compound & method & optical gap [eV] \\
\hline
NaCu2O2 (Pnma, for light polarised along the Cu²⁺ chains, between 7 and 300 K, by spectroscopic ellipsometry, on a single crystal) & experiment & 2.25 \\